Values from experiment

[experimental] Mn5Si3 (P63/mcm, 295 K): Share of the 4d (chain) metal sites occupied by Fe in Mn3Fe2Si3 (40% of Mn replaced by Fe; a random distribution would give 40%): value = 76.5 at.%
[experimental] TiFe (Pm-3m, polycrystal, 1123 K): Solubility limit of Ag in B2 TiFe at 1123 K: approximate maximum Ag content, in % of all atoms, of TiFe in equilibrium with TiAg and beta-Ti (the site that Ag occupies was not determined): value = 0.5 at.%
[experimental] Ti2Cu (I4/mmm, polycrystal, 1123 K): Solid solubility limit of Co in Ti2Cu at 850 °C, as Co's share of all atoms in the phase (equilibrium with neighbouring Co-Cu-Ti phases): value = 6.6 at.%
[experimental] SrSi2 (P4132, polycrystal): Approximate solubility limit of Ge on the Si sites of cubic SrSi2, above which peaks of an impurity phase appear in X-ray diffraction (ingots annealed at 800 °C): value = 6 at.%
[experimental] AlNi (Pm-3m, polycrystal, 1423 K): Solid solubility limit of Re at 1423 K in near-stoichiometric B2 NiAl (50.8 at.% Ni, 49.1 at.% Al) in equilibrium with hcp Re, in at.% of all atoms (stated error 0.2 at.%): value = 0.1 at.%
[experimental] Co3Mo (P63/mmc, 1273 K): Solid solubility limit of Nb in D019 Co3Mo at 1273 K, in at.% of all atoms (equilibrium limit against the neighbouring Co-Nb-Mo phases; a solubility, not an enthalpy): value = 6.2 at.%
[experimental] Ba (Im-3m): Solid solubility limit of La in bcc Ba metal (approximate, in atomic percent La), from the experimental Ba-La phase diagram; temperature not stated: value = 0.2 at.%
[experimental] AuSb2 (Pa-3, 523 K): Solid solubility limit of Sn in pyrite-type AuSb2 at 523 K: the greatest Sn content (Sn in place of Sb), in atomic percent, that the phase holds in the Au-Sb-Sn isothermal section: value = 15 at.%
[experimental] Mn3Sn (P63/mmc, 773 K): Solid solubility limit of Si in Mn3Sn at 500 °C, in atomic percent of all atoms (an equilibrium solubility, not an energy; the site that Si takes is not stated): value = 0.7 at.%
[experimental] Nb3B2 (P4/mbm): Solid solubility limit of Cr substituting for Nb in Nb3B2 at 1400 °C: the greatest Cr content of the (Nb,Cr)3B2 solid solution, in at.% Cr: value = 25 at.%
[experimental] Al5Co2 (P63/mmc, 1063 K): Measured maximum solubility of Pd in Al5Co2 at 1063 K, as a percentage of all atoms, from an isothermal section of the Al-Pd-Co phase diagram (no measured site is given; the quoting paper models Pd as replacing Co, not Al): value = 3 at.%
[experimental] Ti3Sn (P63/mmc, 973 K): Solubility limit of Ta in Ti3Sn at 973 K, as a percentage of all atoms (the dissolved Ta sits mainly on Ti sites, not Sn sites): value = 8.3 at.%
[experimental] NiBi (P63/mmc, polycrystal, 573 K): Pb content (at.% of all atoms, ±0.2) of the NiBi phase in equilibrium with solid Ni and Pb-rich liquid at 300 °C; a second alloy gave 1.37. The authors read such small EDS amounts as no real solubility of Pb: value = 1.79 at.%
[experimental] PtS (P42/mmc, 1273 K): Solubility limit of Ni substituting for Pt in Pd-free PtS (cooperite) equilibrated at 1000 °C, as the maximum Ni content in atomic per cent (a phase-equilibrium limit, not a mixing enthalpy): value = 3.3 at.%